Ca₃Cu₂O₄Cl₂ and Cu0.59Ga0.575Ge0.42S2 have band gaps of 1.4 and 2.41 eV, respectively.